{"formula": "NdSi2Au2 (I4/mmm)", "source": "measured", "unit cell": "a = 4.28 Å, c = 10.17 Å, 18.6 Å³ per atom"}
{"formula": "Na6PbO5 (I4mm)", "source": "measured", "unit cell": "a = 7.71 Å, c = 5.54 Å, 13.7 Å³ per atom"}